Band gap
- ytterbium manganite (YbMnO₃): 1.35 eV
- silver indium oxide: 1.92 eV
- Bi₂MoO₆: 2.7 eV
- lithium iridate (Li₂IrO₃): 0.34 eV